Ba1.812H2.618Br is a wide-gap material. Its bandgap is about 3.1 eV.

For Hg₃AsSe₄Br, the bandgap is 2.1 eV.